It takes 1.1 eV to lift an electron across the band gap of AgTlS₂. La₅Ti₂CuS₅O₇ is known to have a band gap of about 1.9 eV. Consider Tl₃PS₄, which has a band gap of around 2.2 eV. The valence and conduction bands of RuS1.96 are separated by approximately 1.38 eV. For ZrS, the band gap is zero. NaYbS₂ is known to have a band gap of 2.7 eV. LaFS0.81Se0.19 is characterized by a band gap of about 2.53 eV. NaIn₅S₈ is a semiconductor whose band gap is 2.4 eV. Cu₃YS₃ is a semiconductor whose band gap is 1.78 eV. The conduction band of CsSbS₆ lies about 2.25 eV above its valence band.